Values from experiment

- H4C6SN3O3F9 (P21/c, 300 K): unit cell (lab-measured) 12.8 Å³ per atom